For antimony selenide (Sb₂Se₃), $E_g$ = 1.2 eV.

Ti₃Sb is a metallic conductor, and has no band gap.

For Sr₂GaSbO₆, the band gap is 3.83 eV.

For Ge₃₈Sb₈I₈, the band gap is 1.16 eV.

Si₂Sb₂Te₅'s band gap is around 0.62 eV.

The band gap of Ca₅In₂Sb₆ is approximately 0.64 eV.